It takes 1.88 eV to lift an electron across the band gap of Sr₂InO₃CuSe. The accepted value for the band gap of Li₂In₂SiSe₆ is 2.54 eV. For KSmGeSe₄, Eg = 2.2 eV. What is the band gap of CuAuSe₄? It is around 0.52 eV.